Band gap
- BaLa2ZnO5: 4.7 eV
- LaTmS3: 1.6 eV
- La2Sn2O7: 4.5 eV
- LaRh5: 0 eV